The accepted value for the band gap of ruthenium diarsenide (RuAs2) is around 0.8 eV.

For ruthenium tetraphosphide, Eg = 0.38 eV.

Ru2Y is a metallic conductor, and has no band gap.

Sn7Ru3 has a band gap of 0 eV. It is a metal.

CeRh2As2 has a band gap of 0 eV. It is a metal.

What is the band gap of TiRh? It has none, as it is a metal.